Bi12GeO20 has a 3.25 eV band gap. VOCl possesses a band gap of about 2.0 eV. CrFeO3 exhibits a band gap of 1.67 eV. Take the band gap of FeVO4 to be approximately 2.1 eV.